Some typical values of the band gap are 0.15 eV for HoNi0.92Sb, 0 eV for BaSbPt, 0.4 eV for ZnSnSb2, 1.72 eV for Sr2Sb2Se3O2, 0.95 eV for Cu3SbSe3 and 2.78 eV for Ba2Sb2O2S3.